Bismuth sulfobromide (BiSBr) is a semiconductor. Its bandgap is about 1.88 eV.

Y2O2Bi is metallic, so its bandgap is 0 eV.

Bi12SnO20 possesses a bandgap of 2.86 eV.

Bi2Ir is a metal (Eg = 0 eV).